The band gap in CsHgSbSe₃ amounts to about 1.65 eV.

The band gap of MnSb₂Se₄ (0.31 eV) is narrower than that of Si₂Sb₂Te₅ (0.62 eV).

CuPb₁₃Sb₇S₂₄ (E_g = 1.44 eV) is a semiconductor.